The gap of CoLu₃ is 0 eV, as it is metallic. Cs2NaLu0.995Ce0.005Br6 has a gap of 6.46 eV.